Table 5. Forbidden gap of some solids
Material	$E_g$ (eV)
La₂NiO₄	4.0
U₃F₁₂(H₂O)	3.8
CrNbO₄	2.39
Sr₂ZnTeO₆	4.14